Experimental results

Measurements on SbClO (P21/c) yield a unit cell of 22.66 Å³ per atom.
By experiment, one obtains for H12PtC6N4Cl2 (P-1, 100 K) a unit cell of 11.15 Å³ per atom.
By experiment, one obtains for KVP2S7 (C2) a unit cell of a = 8.555 Å, b = 9.576 Å, c = 6.332 Å.
Measurements on La2SO2 (P-3m1) yield a unit cell of a = 4.049 Å, c = 6.939 Å, 19.70 Å³ per atom.
By experiment, one obtains for Li2BPt3 (P4332) a unit cell of a = 6.755 Å, 12.84 Å³ per atom.
By experiment, one obtains for Mn4Si7 (P-4c2) a unit cell of a = 5.525 Å, c = 17.463 Å, 12.12 Å³ per atom.
By experiment, one obtains for Ba3BPS7 (Pnma, 298 K) a unit cell of a = 8.817 Å, b = 6.591 Å, c = 21.122 Å, 25.57 Å³ per atom.
By experiment, one obtains for C4Cl2O3 (Pbca, 150 K) a unit cell of a = 8.256 Å, b = 13.006 Å, c = 10.64 Å, 15.87 Å³ per atom.
By experiment, one obtains for Pr4CoMg (F-43m) a unit cell of a = 13.995 Å.
Measurements on Zn(HO)2 (P-3m1, powder) yield a unit cell of a = 3.194 Å, c = 4.714 Å.
By experiment, one obtains for Y0.757Nd0.004Sm0.009Gd0.025Tb0.006Dy0.060Ho0.026Er0.048Tm0.007Yb0.048Lu0.015Pb0.002Th0.005P0.575As0.408Si0.004O4 (I41/amd) a unit cell of a = 6.959 Å, c = 6.139 Å.
By experiment, one obtains for Dy6Mg(SiSe7)2 (P63, 298 K) a unit cell of a = 10.243 Å, c = 5.955 Å.
Measurements on CsTa3Se2O12 (P-3m1, 293 K) yield a unit cell of a = 5.515 Å, c = 10.571 Å, 15.47 Å³ per atom.
Measurements on SrTb2O4 (Pnma, powder, orthorhombic Pnam, Pnam setting, 0.5 K) yield a unit cell of a = 10.084 Å, b = 11.992 Å, c = 3.452 Å.
By experiment, one obtains for Bi2ZnTiO6 (P4mm) a unit cell of a = 3.822 Å, c = 4.628 Å.
By experiment, one obtains for PrBi2BrO4 (P4/mmm) a unit cell of a = 3.938 Å, c = 9.231 Å, 17.89 Å³ per atom.
Measurements on YbNi2B2C (I4/mmm, powder, 295 K) yield a unit cell of a = 3.478 Å.
Measurements on CaNi2P2 (I4/mmm) yield a unit cell of a = 3.916 Å, c = 9.363 Å.
By experiment, one obtains for ReH5C5NClO4 (P21/c, 170 K) a unit cell of 12.49 Å³ per atom.
Measurements on Hf1.04Mn1.06P0.90 (Pnma, 293 K) yield a unit cell of a = 6.326 Å, b = 3.63 Å, c = 7.409 Å.
By experiment, one obtains for ErCr6Ge6 (P6/mmm) a unit cell of a = 5.147 Å, c = 8.262 Å.
Measurements on Nd3Sb5O12 (I-43m) yield a unit cell of a = 11.036 Å, 16.80 Å³ per atom.
Measurements on KTi2BiO6 (P4mm) yield a unit cell of a = 3.922 Å, c = 3.997 Å.
By experiment, one obtains for Ta (Pm-3n, powder, A15 (beta-W type), 85 K) a unit cell of a = 5.281 Å.
Measurements on U2Pd2In (P4/mbm, tetragonal U3Si2-type) yield a unit cell of a = 7.637 Å, c = 3.752 Å.
By experiment, one obtains for GdTiFe11 (I4/mmm) a unit cell of a = 8.533 Å.
By experiment, one obtains for EuAgSeF (P4/nmm, 293 K) a unit cell of a = 4.154 Å, c = 9.218 Å, 19.89 Å³ per atom.
By experiment, one obtains for HgCl (I4/mmm) a unit cell of a = 4.464 Å, c = 10.9 Å, 27.15 Å³ per atom.
Measurements on BaCdSe2O6 (Pnma, 273 K) yield a unit cell of a = 16.598 Å, b = 5.452 Å, c = 7.115 Å, 16.10 Å³ per atom.
Measurements on Hf2Ge (I4/mcm, polycrystal) yield a unit cell of a = 6.596 Å, c = 5.291 Å.
By experiment, one obtains for SbAs (R-3m) a unit cell of a = 4.026 Å, c = 10.837 Å, 25.35 Å³ per atom.
By experiment, one obtains for Eu2SiS4 (P21/m, powder) a unit cell of a = 6.51 Å, b = 6.59 Å, c = 8.22 Å.